For BeTe, $E_g$ = 2.8 eV. For Nb3Be2, the band gap is zero. Ba0.75Sr1.25ZnWO6 and Sr0.98Ba0.02SnO3 have band gaps of 3.58 and 3.97 eV, respectively.